Measurements on Ba2Mn2Si2O9 (Pbca, 293 K) yield a unit cell of a = 8.568 Å, b = 10.741 Å, c = 18.287 Å, 14.02 Å³ per atom.

By experiment, one obtains for Y2H16S3O20 (C2/c, 293 K) a unit cell of 9.79 Å³ per atom.

By experiment, one obtains for P4S3I2 (P-1, 180 K) a unit cell of 28.89 Å³ per atom.

Measurements on Ge2Sb2Te4Se (R-3m) yield a unit cell of a = 4.198 Å, c = 10.446 Å.

Measurements on BaH2 (Pnma, powder, orthorhombic cotunnite-type, Pnma setting, 298 K) yield a unit cell of a = 6.782 Å, b = 4.16 Å, c = 7.843 Å.

Measurements on C4HCl2KO4 (P1, 170 K) yield a unit cell of 14.36 Å³ per atom.

By experiment, one obtains for Fe2.73Ga0.27O4 (Fd-3m, nanostructure) a unit cell of a = 8.379 Å.

By experiment, one obtains for BaH4Cl2O2 (P21/c) a unit cell of 14.52 Å³ per atom.

By experiment, one obtains for Ti3CoS6 (P-31c, powder) a unit cell of a = 5.881 Å, c = 11.257 Å.

Measurements on H3CO3 (P21/c, 100 K) yield a unit cell of 8.73 Å³ per atom.

By experiment, one obtains for TlCu2Se2 (I4/mmm) a unit cell of c = 14.03 Å.

Measurements on Gd2O3 (I213) yield a unit cell of a = 10.79 Å, 15.70 Å³ per atom.

By experiment, one obtains for TiN (Fm-3m) a unit cell of a = 4.32 Å, 10.08 Å³ per atom.

By experiment, one obtains for CuAl0.4Ga0.6Te2 (I-42d) a unit cell of a = 5.976 Å, c = 11.929 Å.

Measurements on CaFeSO (P63mc, 293 K) yield a unit cell of a = 3.752 Å, c = 11.349 Å, 17.29 Å³ per atom.

Measurements on Ba2Li2Pb7P12O40 (P-1, 296 K) yield a unit cell of a = 7.458 Å, b = 7.802 Å, c = 15.632 Å.

Measurements on Cr3GeN (P-421m) yield a unit cell of a = 5.375 Å, c = 4.012 Å.

Measurements on CsCuZrS3 (Cmcm, 293 K) yield a unit cell of c = 9.848 Å.

By experiment, one obtains for BiTeCl (P63mc) a unit cell of c = 12.35 Å.

Measurements on C18H30CuN4 (C2/c, 293 K) yield a unit cell of 8.86 Å³ per atom.

By experiment, one obtains for YbSe (Fm-3m) a unit cell of a = 5.932 Å, 26.09 Å³ per atom.

Measurements on Sr2FeCoO6 (I4/m, powder, tetragonal double perovskite, Fe/Co antisite disorder) yield a unit cell of a = 5.461 Å, c = 7.711 Å.

By experiment, one obtains for HgSb4S8 (C2/c) a unit cell of 24.64 Å³ per atom.

Measurements on MnP2H9C2NO7 (Cc) yield a unit cell of 8.79 Å³ per atom.